{"formula": "KClO4 (Pnma, powder, 298.15 K)", "source": "measured", "formation enthalpy [kJ/mol]": -432}
{"formula": "CuSe (P63/mmc, powder, 298.15 K)", "source": "measured", "formation enthalpy [kJ/mol]": -33.5}